Table 9. Energy gap of some solids
Material	Eg (eV)
CuAlGeSe4	2.25
CuIn5Te8	0.94
GaCuO2 (Pna21)	1.47
CuZr2	0
Cu3PS3Se	2.06
La5Cu6O4S7	2.0